KBiFe2O5 has a bandgap of 1.6 eV.

$E_g$(KSnAs) = 0.65 eV.

The bandgap is 3.29 eV in KTiAsO5, against 1.3 eV in KHfCuSe3.

K2TeI6 is known to have a bandgap of around 1.38 eV.

The bandgap of KI is around 6.2 eV.

KGaGeSe4 has a 2.32 eV bandgap.

For K2EuGeSe5, the bandgap is 1.84 eV.

Consider KBr, which has a bandgap of 7.4 eV.

KP15 is a semiconductor with a bandgap of approximately 1.8 eV.